Table 8. Band gap of some solids
Material	E_g (eV)
Na2HC3N3O3	5.06
BiB2O4(OH)	4.28
Ni(HO)2	3.5
C6H6	8.0
SiHO0.14	2.47
C22H14 (P-1)	1.78